C8H6Cl2N2
Bandgap: 3.8 eV

lanthanum chloride
Bandgap: 7.0 eV